The bandgap is 0.85 eV for gadolinium sesquichloride (Gd₂Cl₃), 1.7 eV for Gd₂SnSe₅, 2.12 eV for CsZnGdTe₃, 2.25 eV for BiGdO₃, 4.9 eV for gadolinium stannate (Gd₂Sn₂O₇), 1.46 eV for Gd₄O₄Se₃, 5.95 eV for gadolinium orthosilicate (Gd₂SiO₅), 1.96 eV for BaGdCuSe₃, 0 eV for GdCo₉Si₄ and 0.46 eV for PbGd₂Te₄.